The conduction band of Hg₄BiS₂Cl₅ lies about 2.52 eV above its valence band. It takes 1.75 eV to lift an electron across the band gap of Cs1.96K0.04AgBiBr6. The band gap of Bi₂Ti₄O₁₁ is 3.24 eV. Another example is Cs₃Bi₂Br₉, with a band gap of 2.54 eV.